## C10H10ClIN2O4 (P21/c, 170 K)
Measured results
unit cell: b = 16.06 Å